CsSnCl0.3Br2.7
Band gap: 1.87 eV

Na₃Sn₂ClF₆
Band gap: 3.88 eV

SnTe(PbSe)₄
Band gap: 0.14 eV

tin monotelluride (SnTe)
Band gap: 0.18 eV

Pd₂SnTm
Band gap: 0 eV

Ag₂MnSnS₄
Band gap: 2.0 eV